Another example is Sr3AlSb3, with a band gap of 0.7 eV.

For Sr(SbO3)2, $E_g$ = 5.0 eV.

The band gap in Mg(SbO3)2 amounts to 4.05 eV.

NaSbS2 is characterized by a band gap of around 1.73 eV.

The band gap of CoSbS is 0.69 eV.

The band gap of AgSb0.3Bi2.7S5 (0.6 eV) is narrower than that of Ti0.95Sb0.05O2 (3.1 eV).

Another example is La4InSbS9, with a band gap of 2.07 eV.

Sb2Zr3 is a metal, with no band gap.

Cs4MnSb2Cl12 is a semiconductor whose band gap is 2.98 eV.